Consider Y₃GaS₆, which has a band gap of approximately 2.88 eV. The accepted value for the band gap of GaNb₄Se₈ is about 0.12 eV. CuAl0.5Ga0.5Se2's band gap is 2.21 eV. Cu0.735Ga0.71Ge0.285S2 has a 2.11 eV band gap. TiGa₃ has no band gap: it is a metal. For Ga0.90In0.10Se, the band gap is approximately 1.92 eV.